The band gap is 4.43 eV for Ba2Si5N8 and 2.0 eV for CaNbO2N.